Table 7. Band gap of some solids
Material	E_g (eV)
PbFe0.5Nb0.5O3	2.67
BaTa₂O₆	4.1
Zn₄B₆O₁₃	5.8
SmNbO₄	4.95
Y₂O₃	5.6
V₂O₃	0.6
Ba₂B₅O₉Cl	6.56
LuVO₄	3.8
KTiAsO₅	3.29
Co₂O₃	1.8